The valence and conduction bands of ZnGeN2 are separated by approximately 3.3 eV. With a band gap of 2.8 eV, CaMg1.42Zn0.58N2 is a semiconductor. Li3SrMnN3 is a semiconductor whose band gap is 1.11 eV. How wide is the band gap in C2H8CdI2N4S2? It's 3.83 eV.